{"formula": "Na3Bi (P63/mmc, film, 5 K): Depth below the Dirac point (positive = below, approximate) of the tunnelling resonance caused by Na vacancies on the (001) surface of Na3Bi, at about 6.6e12 vacancies per cm2. These are vacancies on the surface Na(2) site, not on the 9-fold Na(1) site in the bulk", "source": "lab-measured", "value [meV]": 35}
{"formula": "TePb (Fm-3m, 4.2 K): Energy of the resonant Sc donor level in PbTe above the conduction band bottom (E_Sc - E_c; positive means inside the conduction band), at liquid-helium temperature, from the saturation of the measured electron concentration (Fermi-level pinning) in Pb1-yScyTe with y between 0.01 and 0.02", "source": "lab-measured", "value [meV]": 280}
{"formula": "CdTe (F-43m): Light-hole exciton energy minus heavy-hole exciton energy in CdTe under a biaxial strain of -0.05% (compressive) in the (001) plane, at low temperature and ambient pressure; positive means the heavy-hole gap is the lower", "source": "lab-measured", "value [meV]": 2.2}
{"formula": "P (Cmce): Work function of the gold substrate minus that of thick, bulk-like black phosphorus flakes lying on it (positive means the flake's is lower); 693 ± 10 meV, the bulk end of a thickness series that starts at 514 meV for one layer", "source": "lab-measured", "value [meV]": 693}
{"formula": "CdGeAs2 (I-42d): Ionisation energy (level above the valence-band top) of the deep native acceptor in CdGeAs2 that the source assigns to the Cd vacancy, from the 0.35 eV donor-acceptor pair luminescence", "source": "lab-measured", "value [meV]": 260}
{"formula": "KTaO3 (Pm-3m): Arrhenius activation energy for 90-degree reorientation of an isolated off-centre Li+ dipole in KTaO3 with 5% of K replaced by Li, at 1 bar", "source": "lab-measured", "value [meV]": 79}
{"formula": "CdTe (F-43m, film, 295 K): Largest decrease of CdTe's room-temperature band gap (positive means narrower) reached in CdTe1-xOx made by implanting 1 to 4 mol% O and pulsed-laser melting. Its x, about 0.015, was inferred from this shift with an assumed band-anticrossing coupling of 2.2 eV, not measured", "source": "lab-measured", "value [meV]": 150}
{"formula": "GaAs (P63mc, nanostructure): Separation of the heavy-hole and light-hole photoluminescence peaks of a wurtzite GaAs nanowire at the greatest uniaxial (not biaxial) tension along c, about 2% strain as inferred from a k·p fit, up from 93 meV unstrained, at room temperature", "source": "lab-measured", "value [meV]": 110}
{"formula": "MgO (Fm-3m, film, 295 K): Exciton binding energy at the fundamental gap of rock-salt MgO with 32% of the Mg replaced by Zn, down nearly linearly from 85 meV in pure MgO", "source": "lab-measured", "value [meV]": 60}
{"formula": "PbS (Fm-3m): Stokes shift of the Tl resonant level in Tl-doped PbS: its depth below the valence-band top from the Tl-induced infrared absorption band minus its thermal depth from transport (positive = optical energy larger), approximate", "source": "lab-measured", "value [meV]": 100}
{"formula": "WSe2 (P63/mmc, film, 4 layers): Depth below the conduction band minimum (positive = below) of the onset of the lowest unoccupied in-gap state of a single top-side Se vacancy in the uppermost layer of four-layer WSe2 on graphene, by tunnelling spectroscopy", "source": "lab-measured", "value [meV]": 82}
{"formula": "WS2 (R3m, film, 1 layer, 6 K): Spin-orbit splitting between the two upper empty in-gap levels (IIb minus IIa) of an isolated Cr atom substituting W in monolayer WS2, by tunnelling spectroscopy at about 6 K (dilute Cr, about 1e10 per cm2)", "source": "lab-measured", "value [meV]": 80}